Laboratory data

[experimental] MnGaCo2 (Fm-3m, film, 295 K): Room-temperature saturation moment per formula unit of a Co2MnGa film with Mn and Ga randomly mixed (B2 order 89%, no L21 order by X-ray diffraction). This is the moment itself, not a change; the source compares it with 3.7 muB/f.u. for L21-ordered Co2MnGa at room temperature, so Mn-Ga disorder barely lowers it: value = 3.67 muB/f.u.